The bandgap is 2.3 eV for BaCu₂S₂, 2.02 eV for Ba₂As₂S₅, 3.33 eV for BaLa₂Ti₃O₁₀ and 1.77 eV for BaCdGeSe₄.